Laboratory data

formula & method & unit cell \\
\hline
LiVSi2O6 (P21/c, 113 K) & experiment & 10.24 Å³ per atom \\
Na4I2O (I4/mmm) & experiment & a = 4.677 Å, c = 16.02 Å, 25.03 Å³ per atom \\
CsPbI3 (Pnma, film) & experiment & a = 8.77 Å, b = 12.41 Å, c = 8.59 Å \\
Mn2RuSi (F-43m) & experiment & a = 5.826 Å \\
CaSiO3 (P-1) & experiment & 13.23 Å³ per atom \\
Lu2Te4O11 (C2/c, 293 K) & experiment & 13.98 Å³ per atom \\
LiNb0.10Ta0.90O3 (R3c) & experiment & a = 5.152 Å, c = 13.784 Å \\
Eu(MnGe)2 (I4/mmm) & experiment & a = 4.25 Å, c = 10.908 Å \\
Ca2Mg0.99Fe0.01As2H4O10 (P-1) & experiment & a = 5.887 Å, b = 6.984 Å, c = 5.562 Å \\
MgCO3 (R-3c) & experiment & a = 4.633 Å, c = 15.016 Å, 9.30 Å³ per atom \\
Na4P4H2O13 (P212121) & experiment & a = 6.291 Å, b = 13.475 Å, c = 13.654 Å, 12.58 Å³ per atom \\
V1.96Mo0.04O3 (R-3c, 295 K) & experiment & a = 4.951 Å, c = 14.032 Å \\
CrCl3 (R-3, powder, rhombohedral, hexagonal setting, 100 K) & experiment & a = 5.947 Å, c = 17.26 Å \\
LiLa(MoO4)2 (I41/a) & experiment & a = 5.293 Å, c = 11.598 Å \\
C26H12Br4GaS14 (P21/m, 298.1 K) & experiment & a = 7.073 Å, b = 35.602 Å, c = 7.661 Å \\
C4H4O2 (P-1, 226 K) & experiment & a = 5.067 Å, b = 7.064 Å, c = 7.163 Å \\